Consider Zn3Ga2Te6, which has a band gap of about 1.53 eV. What is the band gap of Ga2Se1.2Te1.8? It is 1.3 eV. Pr2TeO2 exhibits a band gap of 2.6 eV. It takes 2.06 eV to lift an electron across the band gap of copper aluminum telluride (CuAlTe2). Consider ZrGeTe4, which has a band gap of around 0.5 eV. Gadolinium monotelluride is a metal, with no band gap. Silver bismuth telluride exhibits a band gap of about 0.3 eV. Ge3Bi2Te6 is a narrow-gap material whose band gap is around 0.24 eV. The band gap in Tl2InGaTe4 amounts to around 0.88 eV. The valence and conduction bands of stannous telluride (SnTe) are separated by about 0.18 eV.